Lutetium nickel borocarbide is a metallic conductor, and has no bandgap.

LuAu is a metallic conductor, and has no bandgap.